Values from experiment

Experiment gives Cd2Te2O7 (P-1) a unit cell of 13.46 Å³ per atom.
Experiment gives Ir0.54Sn0.46O2 (P42/mnm, film) a unit cell of a = 4.583 Å, c = 3.176 Å.